The valence and conduction bands of HgSb4S8 are separated by approximately 1.68 eV. $E_g$(Cu2HgSnSe4) = 0.17 eV. CsHgSbSe3 ($E_g$ = 1.65 eV) is a semiconductor. Cd0.2595Hg0.7405Te is known to have a band gap of around 0.16 eV.